Values from experiment

MnSe (Fm-3m, polycrystal): Solubility of Fe in rock-salt MnSe, given as the lowest Mn fraction x at which Fe(1-x)Mn(x)Se is single-phase cubic after reaction at 650 °C and furnace cooling (0.8 means 20% of Mn replaced by Fe; with more Fe a NiAs-type phase is also present) | lab-measured | value 0.8 Mn fraction of the cation sites